Values from experiment

In the laboratory, Ga2O3 (C2/m, film, beta-gallia, monoclinic, REELS, 300 K) shows a band gap of 4.55 eV. In the laboratory, SrMnO3 (P63/mmc, film, 4H hexagonal perovskite, UV-Vis transmission) shows a band gap of 2.5 eV.